Values from experiment

[measured] Mn2GaCo (F-43m, film, 30 nm, 295 K): Room-temperature saturation moment of a Ga-rich Mn1.7CoGa1.3 (001) film under biaxial compressive strain, with c/a = 1.02. The moment hardly changes in thinner films of the same composition strained up to c/a = 1.04, and is slightly larger in cubic films grown on Ag: value = 1.27 muB per formula unit
[measured] Fe4N (Pm-3m, powder): Total magnetic moment of ferromagnetic Fe4N (all Fe spins parallel), per cubic cell of one Fe4N formula unit: value = 9.1 muB per formula unit
[measured] ScFe2 (P63/mmc, powder, 4 K): Spontaneous magnetisation of ferromagnetic C14 ScFe2 (Fe spins parallel) at 4 K, per ScFe2 formula unit: value = 2.32 muB per formula unit
[measured] FePd (P4/mmm, film, 55 nm): Net ferromagnetic moment per FePd formula unit of a partly ordered L1_0 film (order parameter 0.52), from the magnetization of the whole stack including its Pd buffer; uncertainty 0.03; not stated to be a low-temperature value (the reported hysteresis loops are at 300 K): value = 3.11 muB per formula unit